$E_g$(manganese(II) telluride (MnTe)) = 1.3 eV.

Another example is Mn(BiTe2)2, with a band gap of around 0.17 eV.

Consider Bi1.1Sb0.9Te2S, which has a band gap of approximately 0.36 eV.

$E_g$(Tl2Hg3Te4) = 0.9 eV.